Hg3S2Cl2
Bandgap: 2.56 eV

Cu2HgSnSe4
Bandgap: 0.17 eV

HgI2 (tetragonal)
Bandgap: 2.13 eV

mercurous iodide
Bandgap: 2.37 eV

AgHgAsS3
Bandgap: 1.9 eV

Cs2HgSe2(H2O)2
Bandgap: 2.4 eV